BaF2 (Fm-3m, (111) face, 77 K): Surface energy of the BaF2 (111) face: the energy cost (positive) per unit area of new surface made by cleaving a bulk crystal at -196 °C, i.e. the thick-film limit | measured | value 280 erg/cm2